Forbidden gap
- Pb2.2Sn0.8O4: 2.5 eV
- Pb0.94Sn0.06Se0.94Te0.06: 0.16 eV